## BN (P-6m2, nanostructure, 60 layers): Shift of the in-plane E2g Raman mode (splitting unresolved) of a roughly 20 nm h-BN sheet (about 60 layers) under in-plane uniaxial stress, per 1% of the summed in-plane strain exx + eyy in the flake, tensile positive, up to about 0.6%; negative means softening under tension. Stress axis not indexed to the lattice
Measured results
value: -24.9 cm-1 per % of summed in-plane strain